{"formula": "CdHg4C6S6Br4N6 (Fmm2)", "source": "measured", "unit cell": "a = 18.464 Å, b = 22.322 Å, c = 6.368 Å, 24.30 Å³ per atom"}
{"formula": "C12H7FO3 (P-1, 120 K)", "source": "measured", "unit cell": "9.90 Å³ per atom"}
{"formula": "Rb2LiGaF6 (R-3m)", "source": "measured", "unit cell": "a = 5.863 Å"}
{"formula": "LiFeW2O8 (C2/c, powder, monoclinic wolframite-type double tungstate, 30 K)", "source": "measured", "unit cell": "a = 9.269 Å, b = 11.396 Å, c = 4.894 Å"}
{"formula": "CeGa6 (P4/nbm)", "source": "measured", "unit cell": "a = 6.052 Å, c = 7.673 Å, 20.07 Å³ per atom"}
{"formula": "LaCrAsO (P4/nmm, 300 K)", "source": "measured", "unit cell": "a = 4.041 Å, c = 8.986 Å, 18.34 Å³ per atom"}
{"formula": "Ce2Ga9CoGe2 (P4/nmm, 173 K)", "source": "measured", "unit cell": "a = 5.958 Å, c = 15.014 Å, 19.04 Å³ per atom"}
{"formula": "C5H5N3S3 (C2/c, 294 K)", "source": "measured", "unit cell": "12.66 Å³ per atom"}